FeP2
Band gap: 0.37 eV

Mn2P
Band gap: 0 eV

TlBiP2Se6
Band gap: 1.23 eV

Cd3PCl3
Band gap: 2.7 eV